| Compound | Energy gap (eV) |
|---|---|
| Ag2MnSnS4 | 2.0 |
| PdMn | 0 |
| Mn(BiTe2)2 | 0.17 |
| GdMnO3 | 1.2 |
| MnZnTe2 | 2.0 |
| MnO2 (β) | 0.26 |